Experimental results

## TiS2 (P-3m1): Rate at which the indirect S p to Ti d gap of TiS2 closes (band overlap grows) under applied pressure, not biaxial strain; positive means the gap shrinks on compression; estimated from transport, uncertainty 1.5 meV/kbar
Experimental results
value: 4.5 meV/kbar

## MoTe2 (P63/mmc): Hydrostatic pressure coefficient dE/dP of the direct B optical transition (the one above A) of bulk 2H-MoTe2 (negative: the energy falls under compression)
Experimental results
value: -3.42 meV/kbar

## Ge0.939Sn0.061 (Fd-3m, diamond-type random alloy, 300 K): effective absorption edge from alpha squared extrapolation, mixed Gamma-L character
Experimental results
value: 9.2 meV/kbar

## CsBr (Pm-3m, 9 K): Hydrostatic pressure coefficient of the B exciton (valence band to Cs 5d-like conduction band, lower member of the doublet, 7.100 eV) with level repulsion removed, from a three-level fit to energies measured over 0-7 kbar at 9 K; negative means a shift to lower energy
Experimental results
value: -6.2 meV/kbar

## AlSb (F-43m): Pressure coefficient dEg/dP of the fundamental (indirect) band gap of zinc-blende AlSb under hydrostatic pressure; negative means the gap narrows on compression
Experimental results
value: -4.2 meV/kbar

## WS2 (P63/mmc): Hydrostatic pressure coefficient dE/dP of the B exciton (the higher, split-off direct transition at K, not the indirect fundamental gap) of bulk 2H-WS2, at room temperature and below 20 kbar; positive means the energy rises with pressure; uncertainty 0.1 meV/kbar
Experimental results
value: 4.1 meV/kbar

## CsI (Pm-3m, 9 K): Hydrostatic pressure coefficient dE/dP (not biaxial strain) of the lowest allowed exciton A of CsI (iodine 5p valence band to s-like conduction band) at 9 K, 0-7 kbar; the uncoupled slope from a three-level anticrossing fit to the measured energies, with level repulsion taken out; positive means the energy rises under compression
Experimental results
value: 18 meV/kbar

## SnS (Pnma, 295 K): Hydrostatic pressure coefficient dE/dP of the direct gap seen with light polarised along the source's in-layer b axis (1.296 eV at zero pressure), 295 K, up to 40 kbar; negative means the gap narrows under compression
Experimental results
value: -7.3 meV/kbar

## MoSe2 (P63/mmc, 2H, 300 K): B transition, direct at K
Experimental results
value: 4 meV/kbar

## WSe2 (P63/mmc, 2H, 300 K): B transition, direct at K
Experimental results
value: 5 meV/kbar

## HfSe2 (P-3m1): Linear hydrostatic pressure coefficient dE/dP of the optical absorption edge of bulk 1T-HfSe2 at room temperature; negative means the edge falls under compression. The edge was found by extrapolating the squared absorption to zero, and the authors assign it to the direct transition at Gamma rather than to the indirect gap
Experimental results
value: -7.89 meV/kbar